The band gap of CeCu₂Ge₂ is 0 eV, as it is metallic. Pb0.94Ge0.06Se's band gap is 0.28 eV. The band gap in RuGe amounts to around 0.15 eV. The band gap in Cu2.10Zn1.02Ge0.77Si0.20Se4 amounts to 1.41 eV. For lanthanum digermanide (LaGe₂), the band gap is zero. Another example is SrGeOS₂, with a band gap of 3.9 eV.